The gap is 2.32 eV for PbI₂, 3.2 eV for CdAlInS₄, 1.05 eV for CuCd₂InSe₄, 0 eV for UPdIn, 0.58 eV for Ga0.877In0.123As0.112Sb0.888 and 0.25 eV for SrIr₄In₂Ge₄.